Experimental results

AlF3 (R-3c, 298.15 K) | measured | heat capacity 75.08 J/(mol K)